Another example is Ba2Cd2Cu2S5, with a band gap of 2.21 eV.

The band gap of Cu1.96Zn0.99Ge0.28Si0.74Se4 is approximately 1.86 eV.